The band gap is 0.22 eV for MgTi(NiSb)₂, 3.9 eV for LiMgP0.83V0.17O4, 0 eV for MgZn and 0.71 eV for Mg2Ge0.8Si0.2.